Values from experiment

As measured, Na3PS4 (P-421c, an activation energy of conduction, which may include making defects, for Na) is found to have a migration barrier of 0.42 eV. Li2S (Fm-3m, an activation energy that may include making the defects, below 750 K, from the ionic conductivity, for Li) was studied experimentally, and its migration barrier equals 0.7 eV. As measured, CsCl (Pm-3m, for a caesium vacancy, from 200 to 460 °C, from self-diffusion and ionic conductivity, on a single crystal, for Cs) is found to have a migration barrier of 0.6 eV.